Task: give the experimental result for CrO2 (P42/mnm, powder, rutile, 10 K).
Answer: saturation moment per atom 0.67 μB

Task: give the experimental result for AlFeCo2 (Fm-3m, polycrystal, 10 K).
Answer: saturation moment per atom 1.2 μB

Q: What saturation moment per atom has been measured for Fe2VO4 (Fd-3m, powder, cubic inverse spinel, 77 K)?
A: 0.1 μB.

Q: What saturation moment per atom has been measured for DySiNi (Pnma, polycrystal, 2 K)?
A: 3 μB.